| Crystal | E_g (eV) |
|---|---|
| BTO (BaTiO3) | 3.22 |
| barium manganese arsenide (BaMn2As2) | 0.86 |